Forbidden gap
- TbCrO3: 3.27 eV
- SrTb2S4: 2.88 eV
- Tb: 0 eV
- RbTb2CuSe4: 1.62 eV